CaIn₂S₄ possesses a band gap of 1.98 eV. Eg(Ca₂InSbO₆) = 4.5 eV. How wide is the band gap in CaBi₄Ti₄O₁₅? It's 3.36 eV. The accepted value for the band gap of CaNbO₂N is about 2.0 eV. Another example is CaCd₂P₂, with a band gap of approximately 1.58 eV. What is the band gap of C₈Cs? It has none, as it is a metal. C₄H₁₀N₂O₄'s band gap is about 5.1 eV. Nb₂InC is a metallic conductor, and has no band gap. The band gap of C₈H₂₂N₂OBi₂I₈ is approximately 1.91 eV. MoC has a band gap of 0 eV. It is a metal.